Eu(MgBi)2 has a bandgap of approximately 0.3 eV.

For Bi2Te2S, E_g = 0.22 eV.

E_g(Bi2Ti2O7) = 3.0 eV.

BiOIO3 possesses a bandgap of 3.2 eV.

BiRh is a metal (E_g = 0 eV).

With a bandgap of 1.5 eV, Ag0.65Bi0.45I2 is a semiconductor.